compound, source, ordered moment [μB]
"ErNi4B (P6/mmm, powder, for Er, 1.6 K)", experimental, 8.7
"LaFeNi4 (P6/mmm, for Ni, 20 K)", experimental, 0.36
"Ba2FeMoO6 (Fm-3m, powder, for Mo, 10 K)", experimental, -0.58
"Y(MnSn)6 (P6/mmm, for Mn, 1.5 K)", experimental, 1.95